| Compound | Band gap (eV) |
|---|---|
| SnS0.8Se1.2 | 1.53 |
| TlSbP2Se6 | 1.68 |
| Cu3NbS3.4Se0.6 | 2.44 |
| Na2GeSe3 | 2.6 |
| Sm4Se3O4 | 1.9 |
| NbCu3Se4 | 2.14 |
| Ag2SnSe3 | 0.81 |
| MnSe | 2.5 |
| CsAgPSe3 | 2.55 |
| Ta2Se | 0 |